Measurements on MgTi2O5 (Cmcm) yield a unit cell of a = 3.75 Å, b = 9.75 Å, c = 9.99 Å.